AgBi2 is a metal (E_g = 0 eV). What is the band gap of AgAl0.2Ga0.8O2? It is 2.31 eV.